Some typical values of the forbidden gap are 0 eV for InPd, 0 eV for Pd3P, 0 eV for La7Pd3, 0 eV for Zr4Pd2O, 2.55 eV for K2PdC2, 0 eV for PdSn2, 0 eV for PdGa5, 0.7 eV for PdS2, 0 eV for ErPd2Sn and 0 eV for CePd5Al2.